TmMn6Ge6 (P6/mmm) was studied experimentally, and its unit cell equals a = 5.211 Å, c = 8.14 Å, 14.72 Å³ per atom.
As measured, H2C6S3N3 (P21/c, 293 K) is found to have a unit cell of 13.66 Å³ per atom.
Er4P6H3C3O18 (I213, 150 K) was studied experimentally, and its unit cell equals a = 13.431 Å, 17.82 Å³ per atom.
Rb2PbCl6 (Fm-3m) was studied experimentally, and its unit cell equals a = 10.195 Å.
Na2Te (Fm-3m) was studied experimentally, and its unit cell equals a = 7.331 Å, 32.83 Å³ per atom.
CoFeCrGe (F-43m, 295 K) was studied experimentally, and its unit cell equals a = 5.77 Å.
Na2Ga2GeS6 (Fdd2, 293 K) was studied experimentally, and its unit cell equals a = 12.405 Å, b = 22.73 Å, c = 7.274 Å, 23.31 Å³ per atom.
As measured, Zn(IO3)2 (P21, powder) is found to have a unit cell of a = 10.946 Å, b = 5.131 Å, c = 10.883 Å.
As measured, Pr2Zn5Pb (Cmcm, 200 K) is found to have a unit cell of a = 4.464 Å, b = 16.632 Å, c = 9.124 Å, 21.17 Å³ per atom.
C12H8FeN10 (C2/m, 293 K) was studied experimentally, and its unit cell equals 12.51 Å³ per atom.
As measured, Cs3Cu2Cl5 (Pnma) is found to have a unit cell of a = 9.176 Å, b = 10.505 Å, c = 13.141 Å, 31.67 Å³ per atom.
As measured, C10H7N (P-1, 296 K) is found to have a unit cell of 9.28 Å³ per atom.
Tb2Co3Al9 (Cmcm, powder) was studied experimentally, and its unit cell equals a = 12.761 Å.
As measured, NiH11C5SNO7 (P21/c, 193 K) is found to have a unit cell of 9.23 Å³ per atom.
As measured, Cr2AlC (P63/mmc, ceramic, hexagonal 211 MAX phase) is found to have a unit cell of a = 2.859 Å, c = 12.814 Å.
Na2TiTeO6 (R-3) was studied experimentally, and its unit cell equals c = 15.838 Å.